V3Re7
Forbidden gap: 0 eV

cerium orthovanadate (CeVO4)
Forbidden gap: 1.8 eV